Reported measurements

Measurements on H11C5SNO7 (P-1, 293 K) yield a unit cell of 9.84 Å³ per atom.
Measurements on Ba3(PO4)2 (R-3m) yield a unit cell of c = 21 Å.
By experiment, one obtains for CsP2H5O8 (P-1) a unit cell of 12.22 Å³ per atom.
Measurements on CoC2(SN)2 (C2/m, powder, 1.5 K) yield a unit cell of a = 10.612 Å, b = 3.709 Å, c = 6.14 Å.
By experiment, one obtains for C2H11N11O9 (P212121, 295 K) a unit cell of a = 6.42 Å, b = 13.408 Å, c = 14.584 Å.
By experiment, one obtains for Ba3CoNb2O9 (P-3m1, powder, 0.244 K) a unit cell of a = 5.771 Å, c = 7.081 Å.
Measurements on TbPO4 (I41/amd) yield a unit cell of a = 6.942 Å, c = 6.064 Å, 12.18 Å³ per atom.
Measurements on InMnBr3 (Pnma) yield a unit cell of a = 9.431 Å, b = 3.99 Å, c = 15.353 Å.
By experiment, one obtains for CuH6SO7 (Cc) a unit cell of 8.85 Å³ per atom.
Measurements on SnSeS (P-3m1) yield a unit cell of c = 6.09 Å.
By experiment, one obtains for Ca11Sn3C8 (P21/c, 296 K) a unit cell of 21.93 Å³ per atom.
Measurements on MgAg (Pm-3m) yield a unit cell of a = 3.302 Å, 18.00 Å³ per atom.
By experiment, one obtains for Ce3Bi4Pt3 (I-43d, cubic Y3Sb4Au3 type) a unit cell of a = 10.051 Å.
Measurements on Cu3AsS4 (Pmn21) yield a unit cell of a = 7.399 Å, b = 6.428 Å, c = 6.145 Å, 18.27 Å³ per atom.
Measurements on Nd2TaO1.46N2.54 (Pccn, powder, n = 1 Ruddlesden-Popper, tilted K2NiF4 type, 300 K) yield a unit cell of a = 5.705 Å, b = 5.705 Å, c = 12.324 Å.
By experiment, one obtains for K3HS2O8 (C2/c, 294 K) a unit cell of 14.22 Å³ per atom.
Measurements on C7H7CuIN2 (P-1, 150 K) yield a unit cell of 11.64 Å³ per atom.
Measurements on CeCuSeO (P4/nmm) yield a unit cell of a = 4.019 Å, c = 8.711 Å.
Measurements on Li4GeO4 (Cmcm) yield a unit cell of a = 7.76 Å, b = 7.36 Å, c = 6.05 Å, 9.60 Å³ per atom.
Measurements on CsSr2Nb3O10 (P4/mmm) yield a unit cell of a = 3.908 Å, c = 15.414 Å, 14.71 Å³ per atom.
By experiment, one obtains for URhSi (Pnma, orthorhombic TiNiSi type, Pnma setting) a unit cell of a = 7.024 Å, b = 4.121 Å, c = 7.458 Å.
By experiment, one obtains for CeCuGe (P63/mmc, powder, 15 K) a unit cell of a = 4.286 Å, c = 7.928 Å.
Measurements on C12H8AgN5O3 (C2, 293 K) yield a unit cell of 11.46 Å³ per atom.
Measurements on TiFeBi0.8Sm0.2PbO6 (P4mm, 295 K) yield a unit cell of a = 3.906 Å, c = 4.103 Å.